It takes around 4.4 eV to lift an electron across the band gap of SrTa2O6 (orthorhombic). SrSnO3 is a wide-gap material with a band gap of 4.16 eV. The band gap of Sr0.93La0.07TiO3 (3.15 eV) is narrower than that of Sr3Al2O6 (6.3 eV). Sr3Ti2O5F4 is a wide-gap material. Its band gap is 3.51 eV. Take the band gap of Ba0.4Sr0.6Nb2O6 to be approximately 3.35 eV.